The band gap of TiRh is 0 eV, as it is metallic. Ti0.625Mo0.375 has a band gap of 0 eV. It is a metal. How wide is the band gap in Cs2TiBr2I4? It's 1.04 eV. Titanium trialuminide is metallic, so its band gap is 0 eV. Nb0.875Ti0.125 has a band gap of 0 eV. It is a metal. What is the band gap of PtTi3? It has none, as it is a metal.